CeV2BiO8 is characterized by a band gap of about 1.69 eV. PbSbO2Br (E_g = 2.67 eV) is a semiconductor.